The accepted value for the forbidden gap of Be0.6Zn0.4O is 5.01 eV. What is the forbidden gap of Be? It has none, as it is a metal. FeBe2 is a metallic conductor, and has no forbidden gap. For BeAl2O4, $E_g$ = 9.0 eV. PuBe13 is a metal ($E_g$ = 0 eV). What is the forbidden gap of Nb2Be17? It has none, as it is a metal.